In0.75Tl0.25 has no band gap: it is a metal.

Take the band gap of Tl₄PbI₆ to be 2.35 eV.

The valence and conduction bands of Tl₂InGaTe₄ are separated by 0.88 eV.

Take the band gap of Tl₂GeS₃ to be about 2.3 eV.

Going from Tl₂SnSe₃ to Tl₄SnSe₄, the band gap rises from 1.3 eV to 1.5 eV.

For TlSbP₂S₆, the band gap is around 2.34 eV.

Tl₂Mn₂O₇ is a semiconductor. Its band gap is around 1.6 eV.

InTl has no band gap: it is a metal.

TlSbSe₂ possesses a band gap of 0.82 eV.